CaSi6 (Cmcm, powder) | measured | unit cell a = 4.495 Å
Na3YC3O9 (Ama2, 293 K) | measured | unit cell a = 9.82 Å, b = 10.883 Å, c = 7.038 Å, 11.75 Å³ per atom
EuBr3 (Cmcm, powder) | measured | unit cell b = 12.662 Å
MgCo2O4 (Fd-3m, powder) | measured | unit cell a = 8.107 Å
BaLa2MnS5 (I4/mcm) | measured | unit cell a = 7.973 Å, c = 13.818 Å, 24.40 Å³ per atom
Cs3Mo2Cl9 (P63/mmc) | measured | unit cell a = 7.357 Å, c = 17.545 Å, 29.37 Å³ per atom
Cs3AlF6 (Fddd, 300 K) | measured | unit cell a = 13.031 Å, b = 18.484 Å, c = 39.024 Å
ZnS (P63mc, powder, 298 K) | measured | unit cell a = 3.823 Å